The band gap in SrGeOSe₂ amounts to 3.16 eV. How wide is the band gap in Cd(SbO₃)₂? It's 3.48 eV. K0.5Bi0.5TiO3 is known to have a band gap of 3.01 eV. MnO₂ (β) is a narrow-gap material with a band gap of 0.26 eV.